| compound | unit cell, measured |
|---|---|
| Eu(FeSb3)4 (Im-3, polycrystal) | a = 9.17 Å |
| Ca3In2As4 (Pnnm) | c = 4.31 Å |
| Er5Pt2In4 (Pbam, polycrystal, 295 K) | c = 3.59 Å |
| Cs7Cu6F19 (P21/c) | 17.6 Å³ per atom |
| ZnH12C4S2N2O8 (P21, 293 K) | 9.2 Å³ per atom |
| CaBe2P2O8 (P21/c) | 11.0 Å³ per atom |
| Cs2SiF6 (Fm-3m, powder) | a = 8.89 Å |
| DyNiIn0.2Sn0.8 (Pnma) | a = 7.11 Å, b = 4.46 Å, c = 7.68 Å |